What is the band gap of Ce2TeO2? It is around 2.1 eV.

Potassium perchlorate (KClO4) is known to have a band gap of around 6.0 eV.

For silver oxide (Ag2O), the band gap is around 1.2 eV.

Another example is holmium chromite, with a band gap of approximately 3.29 eV.

The conduction band of strontium dodecaaluminate (SrAl12O19) lies approximately 7.6 eV above its valence band.

How wide is the band gap in beryllium orthosilicate? It's around 8.5 eV.